SnZrSe3 has a 1.07 eV band gap.

Chromium antimony triselenide exhibits a band gap of around 0.7 eV.

Silver bismuth diselenide (AgBiSe2) possesses a band gap of 0.6 eV.

The band gap of Nb2Se3 is 0 eV, as it is metallic.

Cu2GeS0.6Se2.4 is a semiconductor with a band gap of 1.07 eV.

Na8Mn2(Ge2Se6)2 has a band gap of about 1.95 eV.